Take the band gap of Cu2ZnSn0.1Ge0.9S4 to be approximately 2.2 eV. Another example is GeS₂, with a band gap of around 3.4 eV. Cu2.10Zn1.02Ge0.77Si0.20Se4's band gap is around 1.41 eV. The valence and conduction bands of Ca₃GeO are separated by 0.8 eV.